## TiO2 (P42/mnm, powder, rutile, 300 K)
Experimental results
unit cell: a = 4.592 Å, c = 2.958 Å

## ErNi3Al9 (R32, 293 K)
Experimental results
unit cell: a = 7.272 Å, c = 27.346 Å

## MgSO4 (Pnma, 300 K)
Experimental results
unit cell: a = 8.583 Å, b = 6.709 Å, c = 4.746 Å, 11.39 Å³ per atom

## Pt0.5Ag0.5 (Fm-3m, nanostructure)
Experimental results
unit cell: a = 3.996 Å

## SrAlGe (P-6m2, 160 K)
Experimental results
unit cell: a = 4.294 Å, c = 4.72 Å

## Sr3Er2B4O12 (Pna21)
Experimental results
unit cell: a = 7.22 Å, b = 8.57 Å, c = 15.8 Å, 11.64 Å³ per atom

## NaAlSi2O6 (C2/c, 73 K)
Experimental results
unit cell: 10.02 Å³ per atom

## AlS2NCl4 (Pnma)
Experimental results
unit cell: a = 10.908 Å, b = 7.291 Å, c = 11.069 Å, 27.51 Å³ per atom

## K2S2O5 (P21/m)
Experimental results
unit cell: 17.50 Å³ per atom

## CuNd2Ge2O8 (Cm, monoclinic, I1m1 setting, I1m1 setting)
Experimental results
unit cell: a = 8.342 Å, b = 15.372 Å, c = 5.157 Å

## CeCuBi2 (P4/nmm)
Experimental results
unit cell: a = 4.555 Å, c = 9.777 Å

## AlBi2Se2BrCl4 (P-1, 293 K)
Experimental results
unit cell: 28.38 Å³ per atom

## Mg0.3Cd0.7CO3 (R-3c)
Experimental results
unit cell: a = 4.84 Å, c = 15.962 Å

## Mg3Au (P63/mmc)
Experimental results
unit cell: a = 4.64 Å, c = 8.46 Å, 19.72 Å³ per atom

## C7H7N2O3 (P-1, 100 K)
Experimental results
unit cell: 9.09 Å³ per atom

## EuLaI4 (C2/c, 293 K)
Experimental results
unit cell: b = 14.791 Å

## Ni0.9772W0.0228 (Fm-3m)
Experimental results
unit cell: a = 3.539 Å

## LaCo2P2 (I4/mmm, powder, tetragonal layered ThCr2Si2-type)
Experimental results
unit cell: a = 3.814 Å, c = 11.041 Å

## Ca2SrFe2O5Cu2S2 (I4/mmm, 300 K)
Experimental results
unit cell: a = 3.881 Å, c = 25.602 Å

## Mo2C (Pbcn, powder, orthorhombic beta phase, Pbcn setting, 300 K)
Experimental results
unit cell: a = 4.733 Å, b = 6.029 Å, c = 5.205 Å

## KCrClO3 (P21/c)
Experimental results
unit cell: 18.98 Å³ per atom

## YAl2Si2 (P-3m1, powder)
Experimental results
unit cell: a = 4.195 Å, c = 6.581 Å

## Ti0.126Mo0.865C0.009 (Im-3m)
Experimental results
unit cell: a = 3.149 Å

## PrTiNbO6 (Pnma, powder, orthorhombic, Ti/Nb statistically mixed, Pnma setting, 300 K)
Experimental results
unit cell: a = 10.968 Å, b = 7.523 Å, c = 5.381 Å